For NH₄Zn₂BO₃Cl₂, Eg = 6.53 eV.

NH₄Be₂BO₃F₂ is known to have a bandgap of about 8.12 eV.